For magnesium metaniobate (MgNb2O6), the band gap is 4.2 eV. CoNb3S6 is a metal, with no band gap. Nb3Ga is a metallic conductor, and has no band gap. Holmium orthoniobate (HoNbO4) exhibits a band gap of 4.93 eV.